Some typical values of the bandgap are 0.9 eV for OsAs2, 0 eV for Os4Al13, 0.33 eV for Ca2NiOsO6, 0 eV for La2IOs2, 0 eV for TiOsP and 0 eV for BaOs4Sb12.